| Material | Band-gap energy (eV) |
|---|---|
| CsMgI3 | 4.8 |
| Ba1.8H2.6I | 3.1 |
| K2PtI6 | 1.36 |
| AsI3 | 2.08 |
| Cs3ZnI5 | 4.33 |
| BiOBr0.875I0.125 | 2.0 |